Laboratory data

composition	in-plane stiffness (measured) [N/m]
C (P63/mmc, monolayer, monolayer graphene, 300 K)	300
WTe2 (Pmn21, nanostructure, 1 layer)	105.9